CrCoNi (Fm-3m, fcc solid solution): earlier TEM value | experimental | value 22 mJ/m^2